Measured properties

[measured] CH4N2O (P-421m, 293 K): elastic constant C13 = 9.2 GPa